Laboratory data

Researchers measured SnB2O3F2 (P31m) and found that its unit cell is a = 4.51 Å.
Researchers measured C6H3Cl2NO2 (P21/m, 100 K) and found that its unit cell is a = 3.81 Å, b = 13.65 Å, c = 6.9 Å.
Researchers measured TmFeGe2O7 (P21/m) and found that its unit cell is 12.2 Å³ per atom.
When BaEr2NiO5 (Immm) is measured, the unit cell is a = 3.76 Å, b = 5.74 Å, c = 11.3 Å, 13.5 Å³ per atom.
Researchers measured SmCo2Ge2 (I4/mmm, 295 K) and found that its unit cell is a = 4.01 Å, c = 10.14 Å.
When MnH8C4NCl3 (Cmc21, 273 K) is measured, the unit cell is a = 7.36 Å, b = 17.49 Å, c = 6.47 Å, 12.2 Å³ per atom.
When Co2B (I4/mcm, nanostructure, 293 K) is measured, the unit cell is a = 5.01 Å, c = 4.21 Å.
Researchers measured YFeB4 (Pbam, 100 K) and found that its unit cell is a = 5.9 Å.
When Sm5Ga3 (P4/ncc, 293 K) is measured, the unit cell is a = 7.8 Å, c = 14.19 Å, 27.0 Å³ per atom.
Researchers measured CH3GeNO (Pnma, 178 K) and found that its unit cell is a = 8.01 Å, b = 6.67 Å, c = 6.97 Å.
Researchers measured SrNi2Ge2 (I4/mmm, powder, ThCr2Si2-type body-centered tetragonal) and found that its unit cell is a = 4.16 Å, c = 10.19 Å.
When LaCr0.5Al0.5O3 (R-3c, rhombohedral perovskite, hexagonal setting, 300 K) is measured, the unit cell is a = 5.44 Å, c = 13.2 Å.